K0.8Ti1.73Li0.27O4 has a 3.79 eV forbidden gap. It takes approximately 1.0 eV to lift an electron across the forbidden gap of K2CsSb. The conduction band of Na2KSb lies 1.0 eV above its valence band. Consider NaK3Sn3Se8, which has a forbidden gap of 2.2 eV.